EuIr2Si2 has a band gap of 0 eV. It is a metal.

The band gap of Tm2Fe3Si5 is 0 eV, as it is metallic.

The band gap of NiPtSi is 0 eV, as it is metallic.

For IrSi3Th, the band gap is zero.

Ru2Si3 (orthorhombic) possesses a band gap of about 1.08 eV.

Potassium hexafluorosilicate is known to have a band gap of about 9.6 eV.